Measurements on V6Cu11O26 (P-1) yield a unit cell of 11.49 Å³ per atom.

Measurements on C14H12N2O4 (P-1) yield a unit cell of a = 3.875 Å, b = 8.906 Å, c = 10.016 Å.

Measurements on Pb2SeS (Fm-3m) yield a unit cell of a = 6.048 Å.

Measurements on C11H20N2O3 (P1, 298 K) yield a unit cell of a = 6.006 Å, b = 6.878 Å, c = 7.972 Å.

By experiment, one obtains for Hf6FeSb2 (P-62m, polycrystal) a unit cell of a = 7.672 Å, c = 3.614 Å.

Measurements on CaAl3Pd2 (P6/mmm, 293 K) yield a unit cell of a = 9.363 Å, c = 4.24 Å, 17.88 Å³ per atom.

Measurements on ScFeGe (P-62m) yield a unit cell of c = 3.895 Å.

By experiment, one obtains for In0.95Ni0.05TaO3.975 (P2/c) a unit cell of b = 5.776 Å.

By experiment, one obtains for Re0.79Fe0.21 (P63/mmc, film) a unit cell of a = 2.73 Å, c = 4.4 Å.

By experiment, one obtains for K3NaS2O8 (P-3m1) a unit cell of a = 5.68 Å, c = 7.309 Å, 14.59 Å³ per atom.

Measurements on CsK2BiCl6 (C2/c) yield a unit cell of 31.78 Å³ per atom.

By experiment, one obtains for ZrCo6Ge6 (P6/mmm) a unit cell of a = 5.061 Å, c = 7.808 Å, 13.32 Å³ per atom.

By experiment, one obtains for EuZnSi (P63/mmc) a unit cell of a = 4.302 Å, c = 8.616 Å, 23.02 Å³ per atom.

Measurements on CoH4CPO4 (P21/c, 293 K) yield a unit cell of 9.31 Å³ per atom.

By experiment, one obtains for Ba3LuB3O9 (P63cm) a unit cell of a = 9.382 Å, c = 17.421 Å, 13.83 Å³ per atom.

Measurements on Nb3Co4B7 (Cmcm) yield a unit cell of a = 3.202 Å, b = 18.432 Å, c = 8.917 Å, 9.40 Å³ per atom.

By experiment, one obtains for Y2CdS4 (Fd-3m) a unit cell of a = 11.216 Å.

By experiment, one obtains for Sr0.825La0.175CuO2 (P4/mmm, film) a unit cell of c = 3.402 Å.

Measurements on Ir0.58Rh0.36Se2 (Pa-3, pyrite, cation deficient) yield a unit cell of a = 6.004 Å.

By experiment, one obtains for Co1.8Al1.2O4 (Fd-3m) a unit cell of a = 8.097 Å.

Measurements on SrMgF4 (P21, 298 K) yield a unit cell of 13.31 Å³ per atom.

Measurements on TiNiSn (F-43m) yield a unit cell of a = 5.937 Å, 17.44 Å³ per atom.

Measurements on TiNbSC (P63/mmc, 300 K) yield a unit cell of a = 3.257 Å, c = 11.309 Å.

Measurements on SnTe0.98Cl0.02 (Fm-3m, 295 K) yield a unit cell of a = 6.322 Å.

Measurements on MnP4H16N2O16 (P-1) yield a unit cell of 9.83 Å³ per atom.

By experiment, one obtains for CuO (Cc) a unit cell of 10.19 Å³ per atom.

Measurements on C12H10CdO6P2 (P-1, 293 K) yield a unit cell of 10.86 Å³ per atom.

Measurements on EuZn (Pm-3m) yield a unit cell of a = 3.808 Å, 27.61 Å³ per atom.

By experiment, one obtains for SiO2 (C2/c) a unit cell of a = 7.146 Å, b = 12.392 Å, c = 7.178 Å.

By experiment, one obtains for La4Ga2O9 (P21/c) a unit cell of 16.34 Å³ per atom.

Measurements on NaZr2BiO6 (P21/m) yield a unit cell of a = 5.696 Å, b = 8.166 Å, c = 5.79 Å.

By experiment, one obtains for K3V2H3O12 (P21/c, 295 K) a unit cell of 13.13 Å³ per atom.